| Material | Eg (eV) |
|---|---|
| Ir2La | 0 |
| La0.75Y0.25 | 0 |
| La6Ni6P17 | 0 |
| La2S3 | 2.8 |
| LaH2 | 0 |
| La2Mo3O12 | 3.6 |
| La2NiO4 | 4.0 |
| AgLa3GeS7 | 2.5 |
| LaCo9Si4 | 0 |
| KLaTiO4 | 4.09 |